Dicerium tricarbide has no gap: it is a metal. Molybdenum monocarbide is a metal, with no gap. For boron carbide (B4C), the gap is 2.09 eV. The conduction band of C24H26N2O2S2 lies approximately 2.74 eV above its valence band.